Band gap
- Zn3V2TeO10: 2.96 eV
- Zn0.59Be0.41Se: 3.64 eV
- Eu2ZnGe2S6O: 2.35 eV
- Zn0.07Cd0.93S: 2.5 eV
- zinc metavanadate (ZnV2O6): 2.09 eV
- Zn0.24Ga0.76N0.76O0.24: 2.78 eV
- ZnGa6Pb5S15: 2.32 eV
- zinc gallium telluride (ZnGa2Te4): 1.35 eV
- Sr(ZnN)2: 1.6 eV
- EuZn2Sb2: 0.45 eV